Some typical values of the band-gap energy are 0 eV for polonium, 3.21 eV for Lu0.5Pr0.5VO4, 2.0 eV for PrO2, 2.12 eV for CsZnPrTe3, 1.0 eV for PrMnO3 and 3.8 eV for praseodymium sesquioxide.